Another example is Bi₂Pd(SeO₃)₄, with a band gap of approximately 2.06 eV. CuBiS₂ has a 1.65 eV band gap. Consider AgSb0.3Bi2.7S5, which has a band gap of 0.6 eV. Cs1.96K0.04AgBiBr6 is known to have a band gap of 1.75 eV.